| Crystal | Energy gap (eV) |
|---|---|
| barium manganese arsenide (BaMn2As2) | 0.86 |
| CsBa2GeS4Cl | 3.33 |